For Tl₂CdGeSe₄, E_g = 1.71 eV. How wide is the band gap in LaFS0.81Se0.19? It's 2.53 eV.